AgInSnSe4 is a semiconductor. Its energy gap is 0.94 eV.

AgLu(MoO4)2 exhibits an energy gap of 3.08 eV.

AgTlSe2 is a semiconductor with an energy gap of 0.72 eV.

Silver bismuth ditelluride is a narrow-gap material whose energy gap is approximately 0.3 eV.

The energy gap of silver sulphite is approximately 3.31 eV.

It takes approximately 1.8 eV to lift an electron across the energy gap of disilver chromate.

It takes 3.2 eV to lift an electron across the energy gap of silver(I) chloride.

AgAl0.2Ga0.8O2 is known to have an energy gap of approximately 2.31 eV.

The conduction band of AgAlSnSe4 lies 1.85 eV above its valence band.

CsAgTeS3 has an energy gap of 2.4 eV.